{"formula": "FeGa3 (P42/mnm, at 300 K, by infrared reflectance, on a single crystal)", "source": "experimental", "highest zone-centre phonon [cm⁻¹]": 332}
{"formula": "CrGeTe3 (R-3, at 8 K, by Raman spectroscopy, on a single crystal)", "source": "experimental", "highest zone-centre phonon [cm⁻¹]": 297}
{"formula": "Br (Cmce)", "source": "experimental", "highest zone-centre phonon [cm⁻¹]": 301}
{"formula": "PbTe (Fm-3m, film, rock salt)", "source": "experimental", "highest zone-centre phonon [cm⁻¹]": 17.5}
{"formula": "LiI (Fm-3m, film)", "source": "experimental", "highest zone-centre phonon [cm⁻¹]": 144}
{"formula": "In2S3 (I41/amd, beta, 300 K)", "source": "experimental", "highest zone-centre phonon [cm⁻¹]": 368}
{"formula": "NaSn2As2 (R-3m, rhombohedral layered Zintl phase)", "source": "experimental", "highest zone-centre phonon [cm⁻¹]": 228}
{"formula": "InSe (R3m, layered, 300 K)", "source": "experimental", "highest zone-centre phonon [cm⁻¹]": 225}
{"formula": "Al5C3N (P63/mmc)", "source": "experimental", "highest zone-centre phonon [cm⁻¹]": 868}
{"formula": "CeO2 (Fm-3m, ceramic, cubic fluorite, 300 K)", "source": "experimental", "highest zone-centre phonon [cm⁻¹]": 464}
{"formula": "Y0.992La0.008As0.994P0.006O4 (I41/amd)", "source": "experimental", "highest zone-centre phonon [cm⁻¹]": 888.8}
{"formula": "CaS (Fm-3m)", "source": "experimental", "highest zone-centre phonon [cm⁻¹]": 232}
{"formula": "NaO2 (Pnnm)", "source": "experimental", "highest zone-centre phonon [cm⁻¹]": 1161}
{"formula": "CsI3 (Pnma)", "source": "experimental", "highest zone-centre phonon [cm⁻¹]": 149}
{"formula": "Sb2Te3 (R-3m, film, layered quintuple-block (tetradymite-type), 300 K)", "source": "experimental", "highest zone-centre phonon [cm⁻¹]": 167}
{"formula": "Sn3O4 (P21/c, film, monoclinic, 295 K)", "source": "experimental", "highest zone-centre phonon [cm⁻¹]": 700}
{"formula": "GdVO4 (I41/amd)", "source": "experimental", "highest zone-centre phonon [cm⁻¹]": 884}
{"formula": "GaV4S8 (F-43m, cubic lacunar spinel, 100 K)", "source": "experimental", "highest zone-centre phonon [cm⁻¹]": 443.1}
{"formula": "RbSeCN (Pnma, powder)", "source": "experimental", "highest zone-centre phonon [cm⁻¹]": 2064}
{"formula": "Cu2CdSnTe4 (I-42m, powder)", "source": "experimental", "highest zone-centre phonon [cm⁻¹]": 196}
{"formula": "Si0.965Al0.041O2H0.017 (P42/mnm)", "source": "experimental", "highest zone-centre phonon [cm⁻¹]": 959.8}
{"formula": "SrRu2O6 (P-31m, powder, layered hexagonal, Ru honeycomb, 300 K)", "source": "experimental", "highest zone-centre phonon [cm⁻¹]": 632.5}
{"formula": "CaB6 (Pm-3m, powder)", "source": "experimental", "highest zone-centre phonon [cm⁻¹]": 1279}
{"formula": "LuAsO4 (I41/amd)", "source": "experimental", "highest zone-centre phonon [cm⁻¹]": 905}
{"formula": "LiC6 (P6/mmm)", "source": "experimental", "highest zone-centre phonon [cm⁻¹]": 1595}
{"formula": "IrO2 (P42/mnm, rutile)", "source": "experimental", "highest zone-centre phonon [cm⁻¹]": 752}
{"formula": "InAs (F-43m, polycrystal, 295 K)", "source": "experimental", "highest zone-centre phonon [cm⁻¹]": 221.8}
{"formula": "La2O3 (P-3m1)", "source": "experimental", "highest zone-centre phonon [cm⁻¹]": 408}
{"formula": "CuWO4 (P-1)", "source": "experimental", "highest zone-centre phonon [cm⁻¹]": 905.9}
{"formula": "LiNbZnO4 (P4122, powder)", "source": "experimental", "highest zone-centre phonon [cm⁻¹]": 816.1}
{"formula": "Mg0.73Fe0.27O (Fm-3m, rocksalt solid solution, 6 K)", "source": "experimental", "highest zone-centre phonon [cm⁻¹]": 388.6}
{"formula": "Fe2TeO6 (P42/mnm, ceramic, inverse trirutile)", "source": "experimental", "highest zone-centre phonon [cm⁻¹]": 785}